Values from experiment

## FeSi2 (Cmce): Largest fraction x of Fe replaced by Ru at which bulk Fe1-xRuxSi2 was obtained as a single-phase solid solution with the beta-FeSi2 structure, after reaction at 1100 degC and annealing at 850 degC for 168 h
Lab-measured results
value: 0.1 Ru fraction of Fe sites